Zinc monoarsenide (ZnAs) has an energy gap of 0.9 eV. Sr(ZnGe)2 has an energy gap of 0 eV. It is a metal. YZn is a metallic conductor, and has no energy gap. Take the energy gap of Na2ZnSnS4 to be 3.1 eV. Sr2Ni0.8Zn0.2TeO6 has a 3.76 eV energy gap. For ZnS0.7O0.3, the energy gap is 3.1 eV. Zn4B6O13 has an energy gap of 5.8 eV. ZnBaOS has a 3.9 eV energy gap. Take the energy gap of Cd0.877Zn0.123Te to be 1.58 eV. Cu0.7Zn0.3 is a metallic conductor, and has no energy gap.